Li2HfTeO6 possesses a forbidden gap of 3.98 eV. How wide is the forbidden gap in Cs2TeBr4I2? It's approximately 1.73 eV. With a forbidden gap of about 0.31 eV, PbTe is a narrow-gap material. What is the forbidden gap of Te2V2O9? It is around 2.0 eV. The conduction band of Ge30P16Te8 lies 0.62 eV above its valence band. What is the forbidden gap of CoGeTe? It is about 0.6 eV.